Some typical values of the energy gap are 2.6 eV for Rb2AgPS4, 4.54 eV for RbNdTa2O7, 7.4 eV for RbBr and 4.0 eV for RbIO3.